| Crystal | Band gap (eV) |
|---|---|
| cesium hexabromopalladate(IV) | 1.6 |
| CsSnCl1.5Br1.5 | 2.26 |
| cesium hexabromoplatinate(IV) (Cs2PtBr6) | 1.88 |
| Bi4BrI3O4 | 1.78 |
| KPb2Br5 | 4.12 |
| Cs2SnI3Br3 | 1.43 |